PMN (Pb₃MgNb₂O₉) has a 3.41 eV band gap.

Li₂MnO₃'s band gap is around 2.17 eV.

The band gap of neodymium ferrite (NdFeO₃) is approximately 2.06 eV.

With a band gap of 0.12 eV, EuCu₃Fe₄O₁₂ is a narrow-gap material.

The valence and conduction bands of YVSe₂O₈ are separated by about 2.7 eV.

The accepted value for the band gap of cobalt sesquioxide (Co₂O₃) is 1.8 eV.

SiHO0.14's band gap is about 2.47 eV.

YSeBO₂'s band gap is 3.45 eV.

Cuprous oxide is characterized by a band gap of approximately 2.1 eV.

It takes 2.2 eV to lift an electron across the band gap of copper pyrovanadate (Cu₂V₂O₇).